YAl3(BO3)4 is an insulator with a band gap of around 7.5 eV.

Consider BaYSi4N7, which has a band gap of approximately 4.9 eV.

What is the band gap of Pd2YSn? It has none, as it is a metal.

YNi2B2C is a metal ($E_g$ = 0 eV).

The band gap of Ge10Rh4Y5 is 0 eV, as it is metallic.

Take the band gap of YVO4 to be approximately 3.7 eV.

Y6Si2.5S14 has a 2.4 eV band gap.

Rh3Y is a metallic conductor, and has no band gap.

Ba2YGaTe5 exhibits a band gap of around 1.08 eV.

For La0.75Y0.25, the band gap is zero.